GaFeO3
Band gap: 2.7 eV

copper thiogallate
Band gap: 2.43 eV

nickel thiogallate
Band gap: 1.5 eV

FeGa2.634Al0.366
Band gap: 0.4 eV